Table 9. Band-gap energy of some solids
Material	E_g (eV)
InI₃ (P21/c)	2.71
rubidium iodide	6.1
iridium(III) iodide (IrI₃)	1.49
AsI₃(S₈)₃	2.31